| compound | linear thermal expansion coefficient [10⁻⁶/K], experimental |
|---|---|
| TiB2 (P6/mmm, along c, 300 to 1073 K) | 9.3 |
| SrMoO4 (I41/a, powder, 298 to 1273 K) | 12 |
| Al2SiO5 (Pnnm, powder, along c, 300 to 1273 K) | 2.8 |
| Fe3C (Pnma, powder, 300 K) | 4.3 |
| Ba0.4Sr0.6MoO4 (I41/a, 298 to 1273 K) | 11 |
| LiCoO2 (R-3m, polycrystal, 95% dense, 323 to 673 K) | 13 |
| MgCoSiO4 (Pnma, 295 to 1273 K) | 12 |
| Ti3AlC2 (P63/mmc, polycrystal, 298 to 1473 K) | 9 |
| Zr2Co0.248Ni0.752 (I4/mcm, 303 to 573 K) | 14 |
| Mn (I-43m, 298 K) | 22 |
| CrAgSe2 (R3m, powder, 341 to 443 K) | 10 |
| Ca4ErB3O10 (Cm, along b, 298 to 773 K) | 4 |